composition & method & unit cell \\
\hline
CuAgSe (Pmmn) & experiment & a = 4.105 Å, b = 4.07 Å, c = 6.31 Å \\
C20H16Br4InS8Se8 (P-1, 293.1 K) & experiment & a = 6.726 Å, b = 8.362 Å, c = 33.554 Å \\
C50H48N6O2 (P-1, 100 K) & experiment & a = 10.006 Å, b = 10.014 Å, c = 11.649 Å \\
Ag2SbH9C2S3N2 (Pc, 293 K) & experiment & 12.58 Å³ per atom \\
C7H7N3O2 (Pc, 120 K) & experiment & 9.57 Å³ per atom \\
NaAgN2O4 (F222) & experiment & a = 7.899 Å, b = 10.697 Å, c = 10.847 Å, 14.32 Å³ per atom \\
Ga2Ir (Cmcm) & experiment & a = 3.902 Å, b = 12.992 Å, c = 10.881 Å, 15.32 Å³ per atom \\
BaAlBO3F2 (P63/m) & experiment & a = 4.882 Å, c = 9.398 Å, 12.12 Å³ per atom \\
Na2PdC2 (P-3m1, powder) & experiment & a = 4.464 Å \\
ZrB4H16 (P-43m, 100 K) & experiment & a = 5.839 Å, 9.48 Å³ per atom \\
K2RbPdF5 (P4/mbm) & experiment & a = 7.249 Å, c = 6.279 Å \\
Tm5Mg24 (I-43m) & experiment & a = 11.208 Å, 24.27 Å³ per atom \\
YbO (Fm-3m) & experiment & a = 4.86 Å, 14.35 Å³ per atom \\
Ba0.67Ca0.33TiO3 (P4mm, 295 K) & experiment & a = 3.949 Å, c = 3.984 Å \\
CuN4H6O5 (C2/c, 293 K) & experiment & 10.88 Å³ per atom \\
AgZn0.706Sb0.294O2 (R-3m, 3-layer polytype) & experiment & a = 3.107 Å, c = 18.721 Å \\